TlBiP2S6 possesses a bandgap of 1.81 eV.

SrTmCuS3's bandgap is around 2.57 eV.

Pu3S4 is characterized by a bandgap of approximately 0.5 eV.

What is the bandgap of PbSnS3? It is about 1.05 eV.